Cu2.10Zn1.02Ge0.77Si0.20Se4 has a 1.41 eV band gap.

For zinc sulfide, Eg = 3.67 eV.

CaZn₂N₂ is a semiconductor with a band gap of around 1.9 eV.

The conduction band of Zn0.11Cd0.89Se lies around 1.82 eV above its valence band.